Values from experiment

According to lab measurements, LaNb0.9Sb0.1O4 (C2/c, 298 K) has a standard entropy of 127.5 J/(mol K).
According to lab measurements, HfC (Fm-3m, 298 K) has a standard entropy of 40.1 J/(mol K).